Ba2NiWO6
Gap: 3.2 eV

NpRh2Sn
Gap: 0 eV

NpN
Gap: 0 eV

Np
Gap: 0 eV